Lanthanum antimonide is a metal (Eg = 0 eV). How wide is the forbidden gap in aluminium antimonide (AlSb)? It's approximately 1.6 eV. Consider Cs3Bi1.2Sb0.8Br9, which has a forbidden gap of around 2.47 eV. What is the forbidden gap of antimony arsenide? It has none, as it is a metal.